Experimental results

LiI (Fm-3m, 298.15 K) | experimental | Grüneisen parameter 2.22
RbF (Fm-3m, 298 K) | experimental | Grüneisen parameter 1.4
RbI (Fm-3m, 298.15 K) | experimental | Grüneisen parameter 1.41
BaF2 (Fm-3m, 298 K) | experimental | Grüneisen parameter 1.8
KCl (Fm-3m, 298 K) | experimental | Grüneisen parameter 1.44
Fe2SiO4 (Pnma, 298 K) | experimental | Grüneisen parameter 1.19
Cu (Fm-3m, 295 K) | experimental | Grüneisen parameter 2
PbS (Fm-3m, powder, 300 K) | experimental | Grüneisen parameter 2.5
LiF (Fm-3m, 298 K) | experimental | Grüneisen parameter 1.6
NaF (Fm-3m, 298.15 K) | experimental | Grüneisen parameter 1.57
Ni (Fm-3m, 298 K) | experimental | Grüneisen parameter 1.8
W (Im-3m, 298 K) | experimental | Grüneisen parameter 1.65
SiO2 (P42/mnm, polycrystal, 298 K) | experimental | Grüneisen parameter 1.68